LiBa2GaS4's bandgap is 3.54 eV. Ba0.928Ca0.072Si2 is characterized by a bandgap of 1.17 eV. The valence and conduction bands of BaZr0.96Fe0.04O3 are separated by around 3.4 eV. With a bandgap of 1.63 eV, Ba2GaSe4 is a semiconductor. What is the bandgap of Ba3Si6O12N2? It is around 5.25 eV. How wide is the bandgap in Ba0.999Eu0.001ClI? It's 6.26 eV. The bandgap of Ba8Si46 is 0 eV, as it is metallic. Ba1.8H2.6I possesses a bandgap of about 3.1 eV. It takes 2.13 eV to lift an electron across the bandgap of BaV2SeO8. Ba3(VO4)2 exhibits a bandgap of approximately 3.8 eV.